Nd2O3
Band gap: 4.6 eV

NdNiO3
Band gap: 0.2 eV

CsNdTa2O7
Band gap: 4.4 eV

NdInO3
Band gap: 4.13 eV